The accepted value for the band gap of Cu2CdGeS0.8Se3.2 is 1.45 eV.

For KYGeS4, the band gap is around 3.15 eV.

The valence and conduction bands of Mg2Ge0.8Si0.2 are separated by around 0.71 eV.

For LaIrGe3, the band gap is zero.

For BaCdGeS4, the band gap is about 2.58 eV.

For CaMnGe2O6, the band gap is about 3.44 eV.